In₂Mo₆Te₆ is a metal, with no band gap.

The band gap of Tb₂Mo₃Si₄ is 0 eV, as it is metallic.

Mo₃Os is a metallic conductor, and has no band gap.

Mo₃P has no band gap: it is a metal.

Fe₂Mo₃O₈ has a 1.0 eV band gap.

What is the band gap of SnMo₆S₆Se₂? It has none, as it is a metal.